BaSn3 is a metallic conductor, and has no bandgap.

Another example is Sr2ZnSn2OS6, with a bandgap of about 3.52 eV.

SnS1.6Se0.4 has a 1.9 eV bandgap.

Cu2HgSnSe4 exhibits a bandgap of about 0.17 eV.

NbSn2 has no bandgap: it is a metal.

Zinc tin diarsenide has a 0.7 eV bandgap.